FeAsSe
Forbidden gap: 0.6 eV

Cu2.95SbSe4
Forbidden gap: 0.29 eV

BaGa2SiSe6
Forbidden gap: 2.88 eV

KCu4Se3
Forbidden gap: 0 eV

GaSe
Forbidden gap: 2.05 eV

SnS1.62Se0.38
Forbidden gap: 1.79 eV